| Compound | Bandgap (eV) |
|---|---|
| Ti3Co | 0 |
| Zr2Co | 0 |
| CoSb3 | 0.23 |
| Sr2Co(BO3)2 | 3.5 |
| CoP3 | 0.43 |
| CoCl2 | 3.35 |
| Hf3Co(CuS4)2 | 0.22 |
| Co2Ge3Te3 | 0.77 |
| CoHf2 | 0 |
| CoGe2 | 0 |